The band gap is 6.0 eV for Li₂GeO₃ and 2.15 eV for LiVCuO₄.